cesium hexabromopalladate
Band-gap energy: 1.6 eV

Cs2SnCl2.57Br3.43
Band-gap energy: 3.51 eV

CsPbBr2.4Cl0.6
Band-gap energy: 2.41 eV

CsBaAsS4
Band-gap energy: 2.91 eV

K2CsSb
Band-gap energy: 1.0 eV

cesium bromide
Band-gap energy: 7.3 eV

Cs2Sn0.5Ti0.5Br6
Band-gap energy: 1.82 eV

Cs2LiVO4
Band-gap energy: 3.7 eV

CsAgCdS2
Band-gap energy: 2.42 eV

dicesium telluride
Band-gap energy: 3.3 eV